Mg0.457Mn0.543SiN2's bandgap is 3.6 eV. LaHfO2N possesses a bandgap of 3.35 eV. UN is a metal, with no bandgap. The bandgap of C3H7NO2S is 4.68 eV. It takes about 4.7 eV to lift an electron across the bandgap of SrLiAl3N4. For C4H8N2O3, the bandgap is around 4.95 eV.